Table 7. Forbidden gap of some solids
Material	E_g (eV)
CuSm3GeS7	2.29
Cu3AsS3	1.0
CsCdDySe3	2.57
DyNi2B2C	0
DyOCl	5.72
Dy2O3	5.0
DyNbO4	4.93
Lu0.5Dy0.5VO4	3.64
Dy	0
DyBi	0